| Crystal | Eg (eV) |
|---|---|
| SrAlGe | 0 |
| Sr | 0 |
| Sr₂SnS₃F₂ | 3.06 |
| Sr₃GeOSe₄ | 3.52 |